Another example is InSe, with a band gap of around 1.25 eV. Pd₂HfIn is a metallic conductor, and has no band gap. Take the band gap of Li₂In₂GeSe₆ to be around 2.3 eV. Take the band gap of Ga0.877In0.123As0.112Sb0.888 to be around 0.58 eV. The band gap in In₆S₇ amounts to about 0.64 eV. In3As1.989P1.011 has a band gap of 0.7 eV. For Cs₂In₂Cl₆, $E_g$ = 3.0 eV. Li₃InP₂ and BaSrInO₃F have band gaps of 1.99 and 4.08 eV, respectively. The band gap of CePtIn is 0 eV, as it is metallic.